Experimental results

By experiment, one obtains for La2Co2Se2O3 (I4/mmm, powder, for Co) an ordered moment of 3.53 μB. By experiment, one obtains for BaNd2ZnO5 (I4/mcm, give or take 0.1, at 0.75 K, by neutron diffraction, on a powder, for Nd) an ordered moment of 1.9 μB. Measurements on NpFe2 (Fd-3m, powder, for Fe, 5 K) yield an ordered moment of 1.05 μB. Measurements on DyNiAl (P-62m, for Dy, 2 K) yield an ordered moment of 8.2 μB. Measurements on CoH4(ClO)2 (C2/m, roughly, in a ferrimagnetic phase that a magnetic field induces, by neutron diffraction, on a single crystal, for Co) yield an ordered moment of 3.3 μB. By experiment, one obtains for GdCrO4 (I41/amd, powder, for Gd, 2 K) an ordered moment of 6.8 μB. By experiment, one obtains for CuMnAs (P4/nmm, film, tetragonal Cu2Sb type, for Mn, 300 K) an ordered moment of 3.6 μB. Measurements on UAlPt (P-62m, for U, 2 K) yield an ordered moment of 1.18 μB. By experiment, one obtains for CeMnAsO (P4/nmm, at 2 K, by neutron diffraction, on a powder, for Mn) an ordered moment of 3.32 μB. Measurements on HoSnPt (P-62m, at 1.9 K, by neutron diffraction, for Ho) yield an ordered moment of 8 μB. Measurements on ZnCr2Se4 (I41/amd, powder, tetragonal distorted spinel, for Cr, 1.5 K) yield an ordered moment of 3.04 μB. Measurements on RbMnP (P4/nmm, powder, for Mn, 12.5 K) yield an ordered moment of 3.87 μB. Measurements on CuCr2O4 (Fddd, powder, for Cu, 2 K) yield an ordered moment of 0.85 μB. By experiment, one obtains for TiFe2 (P63/mmc, the largest, on the 6h site, at 4 K, for Fe) an ordered moment of 1.4 μB. Measurements on Mn2InSbO6 (R3, for Mn, 2 K) yield an ordered moment of 3.2 μB. By experiment, one obtains for MgMnGe (P4/nmm, powder, for Mn, 2 K) an ordered moment of 2.9 μB.